Gap
- Pb0.88Ge0.12Se: 0.28 eV
- LiLa₃GeS₇: 3.02 eV
- K₄GeSe₄: 2.46 eV
- GeS0.79Se0.21: 1.49 eV
- CeCrGe₃: 0 eV
- CuGe₂Hf: 0 eV
- Li0.95Zn0.05Ge1.95Ga0.05N3: 3.81 eV
- GeS₂: 3.4 eV
- YbCu₂Ge₂: 0 eV
- Cu0.675Ga0.62Ge0.365S2: 2.24 eV